Reported measurements

LiCu3TiSe4 (P-43m, powder, diffuse reflectance) | experimental | band gap 1.86 eV
Ni0.969Li0.031O (R-3m, diffuse reflectance) | experimental | band gap 3.84 eV
LiMgP (F-43m, powder, cubic MgAgAs type (C1b, half-Heusler), UV-Vis diffuse reflectance, 300 K) | experimental | band gap 2.3 eV
Sr11Ti10O31 (I4/mmm, film, 50 nm, optical transmission) | experimental | band gap 3.3 eV
KSnAsS5 (Pbam, powder, diffuse reflectance) | experimental | band gap 2.11 eV
Ga2O3 (C2/m, film, monoclinic beta, UV-visible transmission, 300 K) | experimental | band gap 4.77 eV
Al0.48In0.52As (F-43m, photoluminescence, 300 K) | experimental | band gap 1.44 eV
B0.015Ga0.985N (P63mc, film, photoluminescence, 10 K) | experimental | band gap 3.47 eV